| Material | $E_g$ (eV) |
|---|---|
| LaPt4Ge12 | 0 |
| AgInGeSe4 | 1.58 |
| Li2CdGeS4 | 3.15 |
| Sr2GeGa2S6O | 3.15 |
| CsSn0.66Ge0.34Br3 | 1.9 |
| Na2In2GeSe6 | 2.47 |